The valence and conduction bands of Nd3WO6Cl3 are separated by around 3.66 eV.

With a band gap of 1.87 eV, Cd2P3Cl is a semiconductor.